| Compound | Band gap (eV) |
|---|---|
| NaGe3P3 | 2.06 |
| CuP2 | 1.55 |